Table 4. Gap of some solids
Material	$E_g$ (eV)
tungsten diphosphide	0
copper tungsten sulfide	2.1